Band-gap energy
- dicesium uranium hexachloride: 3.17 eV
- Cs2Hg3S4: 2.81 eV
- cesium magnesium chloride: 8.5 eV
- Cs2ZnGe3S8: 3.32 eV
- CsInSn2Se6: 1.78 eV
- CsBiC4: 0 eV
- Cs4GeP4Se12: 2.0 eV
- Cs2SnI3.18Br2.82: 1.52 eV
- CsCu5Se3: 1.4 eV
- CsTe2O6: 1.36 eV